Ca₃Ir₄Ge₁₃ is a metal, with no energy gap. YGeAu is a metal, with no energy gap. Cu0.88Ga0.815Ge0.17S2's energy gap is 2.15 eV. The conduction band of CuSm₃GeS₇ lies 2.29 eV above its valence band. Ge₅La has an energy gap of 0 eV. It is a metal. Ge₁₂Pt₄Th has an energy gap of 0 eV. It is a metal. GeS0.46Se0.54 possesses an energy gap of about 1.36 eV. MnZn(GeN₂)₂ exhibits an energy gap of approximately 2.6 eV. The energy gap is 6.0 eV in Ca₃Al₂Ge₃O₁₂, against 1.95 eV in Cu1.92Zn0.98Ge0.18Si0.85Se4.